Measured properties

formula & method & value [1] \\
\hline
SnO2 (P42/mnm, film, 100 nm): Ratio of out-of-plane to in-plane strain, -(strain along c)/(strain in the (001) plane), under biaxial compression of up to about 0.6%; positive means c lengthens as the plane is compressed & experiment & 0.67 \\
GaSb (F-43m, polycrystal, 273 K): Bridgman parameter g = -(d ln kappa / d ln V) of the lattice thermal conductivity of annealed polycrystalline GaSb at 273 K, under hydrostatic pressure of 0.15-0.35 GPa; positive means the conductivity rises on compression & experiment & 14 \\
YInO3 (P63cm, powder, 10 K): g factor, parallel to the trigonal-bipyramid axis, of the high-spin S = 5/2 Fe3+ dopant replacing 10% of In in hexagonal YInO3, at 10 K (the moment per Fe is g times S Bohr magnetons) & experiment & 2.004 \\
BiS2 (C2/m, powder, monoclinic high-pressure phase): K0', third-order Birch-Murnaghan fit up to 30 GPa & experiment & 7.37 \\
MgO (Fm-3m): isothermal Anderson-Grüneisen parameter δT = dln(thermal expansion coefficient)/dln(volume) (positive where compression lowers the expansion coefficient), as one mean over a wide range of temperature, from the bulk modulus's measured fall on heating & experiment & 4.91 \\
K (Im-3m, 4 K): Pressure derivative of the bulk modulus, dB/dP at zero pressure, of bcc potassium at 4 K, from compression up to about 2 GPa (positive: stiffens under pressure; B0 = 3.7 GPa) & experiment & 4.1 \\
Sn (I41/amd, 295 K): Electrical resistance of white tin at room temperature under a nominal pressure of 50,000 kg/cm2 (4.9 GPa on Bridgman's 1952 scale, which overstates high pressures), divided by its resistance at 1 atm; below 1 means that pressure lowers it & experiment & 0.683 \\
KCl (Fm-3m): Elasto-optic constant p12 at 10.6 micrometres: change of 1/n^2 for light polarised along a cube axis per unit strain along a perpendicular cube axis (tensile strain positive; a positive value means stretching lowers the refractive index) & experiment & 0.15 \\
SiO2 (P3121): Second (middle) principal g factor of the single unpaired electron of the singly positive oxygen vacancy (E'1 centre) in alpha-quartz; the spin sits in an sp3 orbital of one Si atom and its moment is g/2 Bohr magnetons & experiment & 2.0005 \\
CeO2 (Fm-3m): Pressure derivative dK/dP of the isothermal bulk modulus of fluorite CeO2 at zero pressure (positive means stiffening under compression), from a third-order Birch-Murnaghan fit with K0 = 195 GPa; single crystal; uncertainty 0.7 & experiment & 5.2 \\
Pd (Fm-3m, 1273 K): Minus the base-10 logarithm of the activity coefficient of Nb in solid Pd containing 3.0 at.% Nb at 1273 K, relative to pure Nb metal (positive means dissolving Nb is more favourable than in an ideal solution) & experiment & 9.219 \\
Si (Fd-3m): Relative volume change dV/V0 per substitutional P atom in Si (V0 is the volume of one Si atom; negative means contraction), in the dilute limit below 10 K, deduced from measured infrared donor line spacings through a deformation-potential model & experiment & -0.08 \\
GeO2 (P42/mnm, film): Refractive index in green light (about 530 nm) of the alpha-quartz-type (P3221) phase of GeO2, as a polycrystalline film; the value of that phase itself, not a difference from rutile & experiment & 1.67 \\
GaSb (F-43m, 298 K): Pressure derivative dB_T/dP of the isothermal bulk modulus of zinc-blende GaSb, which sets the curvature of its volume-pressure curve (B_T = 56.14 GPa), from ultrasonic data to 2 kbar at 25 degC; positive means stiffening under compression & experiment & 4.78 \\
SiO2 (P3121): First (largest) principal g factor of the single unpaired electron of the singly positive oxygen vacancy (E'1 centre) in alpha-quartz; the spin sits in an sp3 orbital of one Si atom and its moment is g/2 Bohr magnetons & experiment & 2.0018 \\
SiC (F-43m, powder, zinc-blende (B3, 3C), 300 K): K0', 3rd-order Birch-Murnaghan with Mie-Grueneisen-Debye fit of P-V-T data & experiment & 4.4 \\
BiPO4 (P21/c, powder, monazite-type monoclinic (phase II), 300 K): B0' at zero pressure from linear F-f fit of measured P-V data & experiment & 5.7 \\
MgO (Fm-3m, ceramic, rock salt, 300 K): pressure derivative of adiabatic bulk modulus at ambient conditions & experiment & 4.27 \\
Ge3(BiO3)4 (I-43d): Distribution (segregation) coefficient of Ru in Czochralski growth of Bi4Ge3O12: molar Ru concentration in the crystal divided by that in the melt. A value below 1 means Ru prefers the melt. The crystals held 1.1e18 and 6.1e18 Ru per cm3; the site and valence of Ru were not determined & experiment & 0.11 \\
TiOCl (P21/m, low-pressure spin-Peierls phase, 6 K): B0' from Murnaghan fit (printed with unit GPa, dimensionless) & experiment & 8 \\
ZrSiO4 (I41/amd, powder): Axial ratio c/a of the zircon-type cell with all of the Si replaced by Ge (zircon-type ZrGeO4), up from 0.9054 in unsubstituted ZrSiO4 & experiment & 0.936 \\
Ir (Fm-3m, powder): Pressure derivative of the bulk modulus B0' = dB/dP of fcc Ir at zero pressure, from a third-order Birch-Murnaghan fit to cell volume against quasi-hydrostatic pressure up to 137 GPa (fitted with V0 = 56.48 A^3 per 4-atom cell and B0 = 339 GPa); positive means it stiffens under compression & experiment & 5.3 \\
BaS (Fm-3m): Volume of rock-salt (B1) BaS compressed to 6.5 GPa, just before its transition to the CsCl structure, as a fraction of its zero-pressure volume (V/V0) & experiment & 0.896 \\
GaSb (F-43m, polycrystal, 423 K): Bridgman parameter g = -(d ln kappa / d ln V) of the lattice thermal conductivity of as-crystallised polycrystalline GaSb at 423 K, under hydrostatic pressure of 0.15-0.35 GPa; positive means the conductivity rises on compression & experiment & 8 \\
C (Fd-3m): Pressure derivative of the bulk modulus, dB/dP, from sound speeds under hydrostatic pressure up to 0.2 GPa (uncertainty 0.5); positive means stiffening under compression & experiment & 4 \\
Fe3P (I-4, powder, 300 K): Axial ratio c/a under hydrostatic pressure (not uniaxial stress) from 0 to 8 GPa at 300 K, over which it stays nearly constant, so that a and c shrink in the same proportion & experiment & 0.49 \\
Mg (P63/mmc, 295 K): Room-temperature electrical resistance of Mg at 10,000 kg/cm2 (0.98 GPa) divided by that at one atmosphere, R/R0 (a ratio of resistances; below 1 is a fall) & experiment & 0.953 \\
Na (Im-3m, 298 K): Thermodynamic Grüneisen parameter (dimensionless, not the expansion coefficient) of bcc sodium at 298 K under a hydrostatic pressure of 5 kbar, down from 1.21 at zero pressure & experiment & 1.05 \\
SiC (F-43m, 3-layer polytype): Pressure derivative of the bulk modulus, dB/dP at zero pressure, of bulk 3C-SiC, from compression to 42.5 GPa fitted with B0 = 227 GPa (positive = stiffens on compression) & experiment & 4.1 \\
SiO2 (P3121, alpha-quartz): isothermal K' at zero pressure, Birch-Murnaghan fit with K fixed at 0.371 Mbar & experiment & 6.2 \\
KCaPO4 (P-3m1, powder, trigonal low-pressure phase): K0', third-order Birch-Murnaghan & experiment & 4.03 \\
Ag (Fm-3m): Pressure derivative of the isothermal bulk modulus, dK/dP, of solid fcc Ag (positive: stiffens on compression), from a Tait equation of state fitted to compiled experimental data up to about 100 GPa & experiment & 5.8704 \\